The band gap is 0.39 eV for Gd2CCl2 and 2.12 eV for CsZnGdTe3.